Na3FeF6 (P21) | measured | unit cell 12.60 Å³ per atom
YPd2P2 (I4/mmm, powder, ThCr2Si2-type tetragonal, 300 K) | measured | unit cell a = 4.05 Å, c = 9.84 Å
Si (Cmcm, powder) | measured | unit cell a = 3.818 Å, b = 10.692 Å, c = 12.637 Å
La1.8Sr0.2V1.8Mo0.2O6 (Pnma, orthorhombic perovskite, 300 K) | measured | unit cell a = 5.543 Å, b = 7.863 Å, c = 5.556 Å
KNO2 (Cm) | measured | unit cell 18.41 Å³ per atom
Pb0.933Sr0.067Te (Fm-3m, rock salt) | measured | unit cell a = 6.488 Å
MnCN10H6 (P21/c, 320 K) | measured | unit cell 11.40 Å³ per atom
Ba3AlHO4 (Pnma, 293 K) | measured | unit cell a = 10.489 Å, b = 8.15 Å, c = 7.244 Å, 17.20 Å³ per atom
TaNbVTiAl (Im-3m, BCC solid solution) | measured | unit cell a = 3.21 Å
Cr3C (Pnma) | measured | unit cell a = 5.12 Å, b = 6.8 Å, c = 4.58 Å
NaH2C3SCl2O4 (P21/c, 153 K) | measured | unit cell 13.32 Å³ per atom
Sn(Mo3S4)2 (R-3, powder) | measured | unit cell a = 9.174 Å, c = 11.367 Å
B12.88C1.99 (R-3m, 293 K) | measured | unit cell a = 5.653 Å, c = 12.156 Å
MgH4S2O9 (P21/c) | measured | unit cell 10.22 Å³ per atom
ZnSb (Pbca, powder, orthorhombic ZnSb, 300 K) | measured | unit cell a = 6.205 Å, b = 7.746 Å, c = 8.103 Å
SrCu3O4 (P4/mmm, film, 30 nm) | measured | unit cell a = 5.42 Å
Na2Mg(CO3)2 (R-3) | measured | unit cell a = 4.939 Å, c = 16.382 Å
La4PdO7 (C2/m) | measured | unit cell 15.51 Å³ per atom
CoH8C4O8 (C2/c, 298 K) | measured | unit cell 9.44 Å³ per atom
LiB6H6 (Pa-3, 293 K) | measured | unit cell a = 9.577 Å, 8.45 Å³ per atom
NaBH8O7 (P-1) | measured | unit cell b = 7.084 Å
Cd2H16C3S3N2O14 (P-1, 293 K) | measured | unit cell 9.49 Å³ per atom
Sr0.017Bi2.01Se3 (R-3m, doped, tetradymite, hexagonal setting) | measured | unit cell a = 4.141 Å, c = 28.66 Å
Gd2GeO5 (P21/c, powder, 295 K) | measured | unit cell a = 9.326 Å, b = 7.098 Å, c = 6.844 Å
ZnP2H18C4N2O9 (P-1, 295 K) | measured | unit cell 8.90 Å³ per atom
LuPtBi (F-43m, half-Heusler (MgAgAs type)) | measured | unit cell a = 6.58 Å
InTe (Fm-3m) | measured | unit cell a = 6.16 Å, 29.22 Å³ per atom
K2PtBr6 (Fm-3m) | measured | unit cell a = 10.35 Å, 30.80 Å³ per atom
Gd4CdPd (F-43m, powder) | measured | unit cell a = 13.821 Å
Na2PS3 (C2/m, 298 K) | measured | unit cell a = 6.761 Å, b = 11.233 Å, c = 7.549 Å
CrSbO4 (P42/mnm) | measured | unit cell a = 4.577 Å
Sr2MnRuO6 (I4/mcm, 295 K) | measured | unit cell a = 5.456 Å, c = 7.908 Å